Q: What unit cell has been measured for Zr2Te2P (R-3m)?
A: c = 29.189 Å.

Q: What unit cell has been measured for Cs2Re2S5 (R-3c)?
A: a = 14.012 Å, c = 27.779 Å, 29.16 Å³ per atom.

Q: What unit cell has been measured for Li5NBr2 (Immm, powder)?
A: a = 6.024 Å, b = 11.796 Å, c = 3.907 Å.

Q: What unit cell has been measured for EuTe (Fm-3m)?
A: a = 6.584 Å, 35.68 Å³ per atom.

Q: What unit cell has been measured for C10H7ClN4 (P-1, 293 K)?
A: 11.31 Å³ per atom.

Task: give the experimental result for Ge0.957Sn0.043 (Fd-3m, 35 nm, 295 K).
Answer: unit cell a = 5.69 Å

Task: give the experimental result for YMnO3 (P63cm, powder, 298 K).
Answer: unit cell a = 6.115 Å, c = 11.378 Å

Q: What unit cell has been measured for ZrNi2 (Fd-3m)?
A: a = 6.915 Å, 13.78 Å³ per atom.

Task: give the experimental result for V2B3 (Cmcm).
Answer: unit cell a = 3.06 Å, b = 18.429 Å, c = 2.984 Å, 8.41 Å³ per atom

Q: What unit cell has been measured for P2O5 (R3c)?
A: a = 10.229 Å, c = 13.526 Å, 14.59 Å³ per atom.

Task: give the experimental result for LaZnPO (P4/nmm, powder).
Answer: unit cell a = 4.04 Å, c = 8.908 Å

Q: What unit cell has been measured for TaB1.92 (P6/mmm, 300 K)?
A: a = 3.097 Å, c = 3.226 Å.